| Material | Eg (eV) |
|---|---|
| Ti0.99Cu0.01O2 | 3.08 |
| CuInSnSe4 | 0.71 |
| Cu2GeS1.8Se1.2 | 1.43 |
| Cu6Ge6O18 | 3.47 |